Measured properties

- LiTaO3 (R3c): Slope of the ferroelectric Curie temperature of LiNb(1-x)Ta(x)O3 against the Ta fraction x, from a linear fit over x = 0 to 1; negative means that Ta lowers it, so replacing Ta by Nb raises it: value (measured) -546 K per unit Ta fraction